## CsCuO (Ama2)
Experimental results
unit cell: a = 5.09 Å, b = 10.24 Å, c = 5.9 Å, 25.6 Å³ per atom

## KSbF4 (Pmmn)
Experimental results
unit cell: a = 11.55 Å, b = 16.28 Å, c = 4.54 Å, 17.8 Å³ per atom

## HfNiSn (F-43m, powder, half-Heusler)
Experimental results
unit cell: a = 6.08 Å

## Fe0.75Mg0.25Sb2O4 (P42/mbc, 300 K)
Experimental results
unit cell: a = 8.57 Å, c = 5.91 Å

## NdS (Fm-3m)
Experimental results
unit cell: a = 5.68 Å, 22.9 Å³ per atom

## LiH8C4ClO2 (P212121, 100 K)
Experimental results
unit cell: a = 7.12 Å, b = 7.73 Å, c = 11.41 Å, 9.8 Å³ per atom

## Na3VS3O (Pnma)
Experimental results
unit cell: a = 5.89 Å, b = 9.63 Å, c = 11.87 Å, 21.0 Å³ per atom

## CoAl0.3Fe1.7O4 (Fd-3m)
Experimental results
unit cell: a = 8.36 Å

## K2IrBr6 (Fm-3m, powder)
Experimental results
unit cell: a = 10.31 Å

## ZnH8C8N4Cl2 (Ccce, 200 K)
Experimental results
unit cell: a = 10.16 Å, b = 10.6 Å, c = 10.19 Å, 11.9 Å³ per atom

## ErH2ClO2 (P21/m, 140 K)
Experimental results
unit cell: 11.9 Å³ per atom

## Ba2CoP2O8 (P21/c)
Experimental results
unit cell: 14.5 Å³ per atom

## CdTe (F-43m)
Experimental results
unit cell: a = 6.48 Å

## K3VH2C2O10 (P21/c, 293 K)
Experimental results
unit cell: 13.4 Å³ per atom

## Th3Sn13Rh4 (Pm-3n)
Experimental results
unit cell: a = 9.69 Å, 22.8 Å³ per atom

## SrPb (Cmcm)
Experimental results
unit cell: a = 5.02 Å, b = 12.23 Å, c = 4.65 Å, 35.7 Å³ per atom